YGa5Co is a metal, with no energy gap. Consider CuYO2, which has an energy gap of 3.5 eV. For YFeO3, Eg = 2.6 eV. Y2O3 has an energy gap of 5.6 eV.